The band gap of Zn0.33Cd0.67Se is approximately 1.99 eV.

For ZnSnSb2, the band gap is 0.4 eV.